What is the bandgap of Mo7Ir3? It has none, as it is a metal.

Ti3Ir is a metal (Eg = 0 eV).

For Sn4Ir, the bandgap is zero.

Another example is La3Ir3O11, with a bandgap of 0.06 eV.

La3Ir4Sn13 is a metal (Eg = 0 eV).

The bandgap of CeIrSi3 is 0 eV, as it is metallic.